Some typical values of the band gap are 3.64 eV for BaNbO(IO₃)₅, 2.06 eV for Sr₂FeNbO₆, 3.17 eV for PbSeO₃, 1.69 eV for AgIO₄, 5.6 eV for LiGaO₂, 0.45 eV for Mn₂O₃, 1.99 eV for PrFeO₃, 3.76 eV for Sn0.97Ni0.03O2, 3.13 eV for Sr₂CdGe₂OS₆ and 2.9 eV for Sn₃O₄.